Experimental results

Researchers measured Cs2SO4 (Pnma, powder, at 589 nm, greatest principal value) and found that its refractive index is 1.572.
When KNO3 (Pnma, powder, at 589 nm, greatest principal value) is measured, the refractive index is 1.509.
Researchers measured V0.994Fe0.006H2O3 (C2/c, at 589 nm, least principal value) and found that its refractive index is 1.81.
When HgO (Pnma, at 671 nm, middle principal value) is measured, the refractive index is 2.45.
When C2H10N2O5 (P21212, at 589 nm, greatest principal value) is measured, the refractive index is 1.595.
Researchers measured BaTiSe3 (P63/mmc, at 10000 nm, in the basal plane) and found that its refractive index is 3.2.
When BaMg(CO3)2 (R-3m, at 589 nm, along c, 298 K) is measured, the refractive index is 1.519.
Researchers measured LiAlSiO4 (R-3, at 589 nm, in the basal plane) and found that its refractive index is 1.572.
When NiSO4 (Cmcm, powder, at 589 nm, greatest principal value) is measured, the refractive index is 1.723.
When TlInSe2 (I4/mcm, at 1150 nm, in the basal plane) is measured, the refractive index is 2.99.
Researchers measured Mn3B2O6 (Pnnm, at 589 nm, middle principal value) and found that its refractive index is 1.794.
When Mg3SiO4F2 (Pnma, powder, at 589 nm, least principal value) is measured, the refractive index is 1.548.
Researchers measured SiO2 (C2/c, at 589 nm, least principal value) and found that its refractive index is 1.594.
Researchers measured NH4CoCl3 (P63/mmc, at 589 nm, along c) and found that its refractive index is 1.765.
When BN (P63/mmc, at 589 nm, in the basal plane) is measured, the refractive index is 2.0501.
Researchers measured MoS2 (R3m, 3-layer polytype, at 1520 nm, in the basal plane) and found that its refractive index is 4.12.
When KMgF3 (Pm-3m, powder, at 589 nm) is measured, the refractive index is 1.404.
Researchers measured LiNbO3 (R3c, along c) and found that its refractive index is 2.203.
When TiO2 (P42/mnm, at 1014 nm, along c, 293 K) is measured, the refractive index is 2.747.
When Si(Bi3O5)4 (I23) is measured, the refractive index is 2.54.
Researchers measured GeO2 (P3221, at 589 nm, in the basal plane) and found that its refractive index is 1.695.
Researchers measured BaCl2O7H2 (C2/c, powder, at 589 nm, least principal value) and found that its refractive index is 1.564.
When K2SiF6 (Fm-3m, at 589 nm) is measured, the refractive index is 1.34.
Researchers measured NaCu2H3(SO5)2 (C2/m, at 589 nm, least principal value) and found that its refractive index is 1.649.